The band gap of YV2Al20 is 0 eV, as it is metallic.

Take the band gap of SrSn0.8Al0.2O3 to be approximately 4.0 eV.

For AlGe2, the band gap is zero.

TiNi2Al is a metal, with no band gap.